Measured properties

compound	unit cell (measured)
Sr8Ga15.9Si4.0Ge26.1 (Pm-3n, type-I clathrate)	a = 10.7 Å
AgIn2 (I4/mcm)	a = 6.88 Å, c = 5.62 Å
CuH14C4N2Cl4 (P21/c, 295 K)	10.4 Å³ per atom
LaCrO3 (Pm-3m)	a = 3.88 Å, 11.7 Å³ per atom
Mn2Fe0.95Co1.05P2 (Pnma)	a = 5.95 Å, b = 3.55 Å, c = 6.75 Å
K2Sn(AsS3)2 (P-3)	a = 6.72 Å, c = 7.2 Å
Tl2MnSnTe4 (I-42m)	a = 8.45 Å
Y2BiO2 (I4/mmm, powder)	a = 3.87 Å
C6H4N2O4 (P21/c)	b = 5.46 Å
TmTe (Fm-3m)	a = 6.37 Å
CuH2Pb2Cl3O2 (I41/acd, 293 K)	a = 13.75 Å, c = 15.37 Å, 18.2 Å³ per atom
VH8C4O8 (Aea2, 293 K)	a = 8.92 Å, b = 10.89 Å, c = 8.59 Å, 9.9 Å³ per atom
LuInPd2 (Fm-3m, powder)	a = 6.63 Å
SrAl4O7 (C2/c)	13.0 Å³ per atom
(Fe0.9Co0.1)3.3Ge (P63/mmc, hexagonal Mg3Cd-type)	a = 5.17 Å, c = 4.22 Å
MnMoO4 (C2/m)	a = 10.47 Å, b = 9.52 Å, c = 7.14 Å
ZnTeH10C3N2 (Pbcm, 293 K)	a = 10 Å, b = 7 Å, c = 10.33 Å, 10.6 Å³ per atom
C10H2F2O2S2 (P21/c, 100 K)	a = 3.89 Å, b = 16.66 Å, c = 14.36 Å
Cs2NaSbCl6 (Fm-3m, powder)	a = 10.78 Å
H2CN2 (P21/c, 200 K)	10.7 Å³ per atom
CeNi5Sn (P63/mmc)	a = 4.9 Å, c = 19.73 Å, 14.7 Å³ per atom
CsZn4As3 (P4/mmm, 200 K)	a = 4.18 Å, c = 10.57 Å, 23.1 Å³ per atom
TlV3O8 (P21/m, 110 K)	a = 4.97 Å
NiSe2 (Pa-3, powder)	a = 5.96 Å
Li0.04Ni0.96O (Fm-3m)	a = 4.17 Å
Fe1.9Ni0.1O3 (R-3c, nanostructure)	a = 5.04 Å, c = 13.77 Å
Lu7Te (Cmcm)	a = 3.74 Å, b = 12.28 Å, c = 19.77 Å, 28.4 Å³ per atom
TlCl2 (I41/a)	a = 6.96 Å
Ba0.875Sr0.125MnO3 (R-3m, 9-layer polytype)	a = 5.64 Å, c = 20.89 Å
C14H16N14Zn (C2/m, 293 K)	10.8 Å³ per atom
NaNpH2SO7 (C2/c, 298 K)	12.4 Å³ per atom
SrNdCoO4 (I4/mmm, 298 K)	a = 3.77 Å, c = 12.33 Å